Going from Ca2FeOsO6 to Tm(IO3)3, the band gap rises from 1.2 eV to 4.1 eV. Cysteine (C3H7NO2S) is a wide-gap material whose band gap is around 4.68 eV. Sb4Br2O5's band gap is 3.4 eV. What is the band gap of YTOS (Y2Ti2O5S2)? It is 1.9 eV. PtCoO2 is a metal, with no band gap. The band gap in LaZnPO amounts to about 1.5 eV. The conduction band of bismuth stannate (Bi2Sn2O7) lies 2.75 eV above its valence band. Bi12SnO20 is a semiconductor. Its band gap is 2.86 eV. Trilead tetraoxide (Pb3O4) is a semiconductor whose band gap is 2.14 eV.